| Compound | Band gap (eV) |
|---|---|
| CaCe2S4 | 2.15 |
| Ce3In | 0 |